Tl4SiSe4 possesses a band gap of 1.7 eV. For Dy4O4Se3, the band gap is 1.32 eV. Tl2Sn(AsSe3)2 has a 1.08 eV band gap. $E_g$(InSb2Se4Br) = 1.35 eV. What is the band gap of GeSe2? It is 2.5 eV. CdGa2S2Se2 is characterized by a band gap of around 2.67 eV.